Reported measurements

composition & method & band gap [eV] \\
\hline
Cu1.93Zn0.98Si1.03Se4 (Pmn21, diffuse reflectance, 295 K) & experiment & 2.2 \\